The energy gap of Mg is 0 eV, as it is metallic.

Eg(Mg3Sb2) = 0.82 eV.

Eg(LaMg6Ga6S16) = 3.0 eV.

Li2Mg2Ge2S6 is a wide-gap material whose energy gap is about 3.18 eV.

The energy gap of Cd0.45Mg0.55Se is 2.82 eV.

The valence and conduction bands of Mg3Sb1.4Bi0.6 are separated by about 0.27 eV.

Mg2Ge0.8Si0.2 is characterized by an energy gap of 0.71 eV.

What is the energy gap of CsMgI3? It is 4.8 eV.

BaFMgBi exhibits an energy gap of 0.9 eV.

What is the energy gap of Mg3N2? It is around 2.8 eV.